Laboratory data

Si2Mo (I4/mmm): Solubility limit of Al in tetragonal (C11b) MoSi2, as the fraction x of Si sites taken by Al in Mo(Si1-xAlx)2 (temperature not stated); beyond it, an Al-rich hexagonal C40 phase forms by measurement -> value 0.045 fraction of Si sites